Reported measurements

[experimental] Te2Ir (P-3m1, film, 3 layers, 88 K): Smallest thickness at which local stripe charge order (Ir dimerisation) appears at 88 K in exfoliated IrTe2 on Al2O3; one- and two-layer sheets show no charge order, and all sheets from 1 to 20 layers are metallic: value = 3 layers